Table 4. Band gap of some solids
Material	Eg (eV)
cesium vanadium trioxide	3.1
praseodymium vanadate (PrVO4)	3.06
LiMgP0.83V0.17O4	3.9
GaV4Se8	0.17